{"formula": "NbAs (I41md, non-centrosymmetric body-centred tetragonal (NbAs type), 300 K)", "source": "experimental", "highest zone-centre phonon [cm⁻¹]": 268.2}
{"formula": "Bi2MoO6 (Pca21, powder, gamma)", "source": "experimental", "highest zone-centre phonon [cm⁻¹]": 853}
{"formula": "LiAlCl4 (Pmn21, powder, orthorhombic oP12, defect wurtz-stannite type)", "source": "experimental", "highest zone-centre phonon [cm⁻¹]": 523}
{"formula": "LuH2 (Fm-3m, powder)", "source": "experimental", "highest zone-centre phonon [cm⁻¹]": 1200}
{"formula": "CsO2 (I4/mmm, powder, 295 K)", "source": "experimental", "highest zone-centre phonon [cm⁻¹]": 1134}
{"formula": "LiNiO2 (R-3m, powder)", "source": "experimental", "highest zone-centre phonon [cm⁻¹]": 545}
{"formula": "Sr2ZnWO6 (P21/c, powder)", "source": "experimental", "highest zone-centre phonon [cm⁻¹]": 855}
{"formula": "SrO (Fm-3m)", "source": "experimental", "highest zone-centre phonon [cm⁻¹]": 224.2}
{"formula": "NaI (Fm-3m, film)", "source": "experimental", "highest zone-centre phonon [cm⁻¹]": 115}
{"formula": "Ba2NiUO6 (Fm-3m, powder)", "source": "experimental", "highest zone-centre phonon [cm⁻¹]": 743}
{"formula": "ZnFe2O4 (Fd-3m, spinel, 300 K)", "source": "experimental", "highest zone-centre phonon [cm⁻¹]": 647}
{"formula": "Sr2RuO4 (I4/mmm, K2NiF4-type tetragonal, 15 K)", "source": "experimental", "highest zone-centre phonon [cm⁻¹]": 695.5}